ScP
Band gap: 1.1 eV

EuCo₂P₂
Band gap: 0 eV